Take the forbidden gap of Zn0.07Ga0.93N0.93O0.07 to be about 2.89 eV.

Cs2ZnGe3Se8 is a semiconductor. Its forbidden gap is 2.31 eV.

Cu1.85Zn0.66Cd0.44SnS4.1 exhibits a forbidden gap of around 1.41 eV.

How wide is the forbidden gap in Cu1.92Zn0.98Ge0.18Si0.85Se4? It's about 1.95 eV.